| Compound | E_g (eV) |
|---|---|
| Na8Eu2(Ge2S6)2 | 2.15 |
| Na0.75Cu0.25In5S8 | 1.85 |
| Na2Ga2SnS6 | 2.29 |
| NaYbO2 | 4.5 |
| NaRhO2 | 1.8 |
| Na2ZnSnS4 | 3.1 |
| Cs2NaLa0.995Ce0.005Br6 | 5.95 |
| Na4SnS4 | 3.25 |
| MgNb2O6 | 4.2 |
| Os2Nb | 0 |